Laboratory data

GeO2 (P3221, powder): Pressure slope of the frequency of the 261 cm-1 A1 Raman mode of quartz-type GeO2 (positive = stiffens under compression) by measurement -> value 6.2 cm-1/GPa
Mn0.02MoSe2 (P63/mmc, doped, 2H): A1g of Mn0.02MoSe2 by measurement -> value 2.67 cm-1/GPa
Ga2S3 (Cc, powder): Zero-pressure slope with hydrostatic pressure of the strongest Raman mode, the A'(6) vacancy breathing mode at 235 cm-1 (linear term of a quadratic fit; positive means it stiffens on compression) by measurement -> value 8 cm-1/GPa
CdAl2S4 (I-4): Linear pressure coefficient dω/dP at zero pressure (quadratic fit) of the strongest Raman line, the A mode at 216 cm-1; positive means it stiffens under hydrostatic compression by measurement -> value 7.54 cm-1/GPa